Laboratory data

| composition | value [fraction of c], experimental |
|---|---|
| Ca2N (R-3m, powder, 295 K): Fractional coordinate z of Ca on site 6c (0, 0, z), with N at the origin, in R-3m Ca2N compressed to 4.1 GPa; z falls with pressure as the gap between layers closes | 0.2662 |
| TiSe2 (P-3m1, 100 K): Average height of the Se plane above the metal plane (fractional coordinate z of the 2d site, not a change) in 1T-TiSe2 with 19% of the Ti replaced by Nb, at 100 K, where c = 6.0443 A | 0.2581 |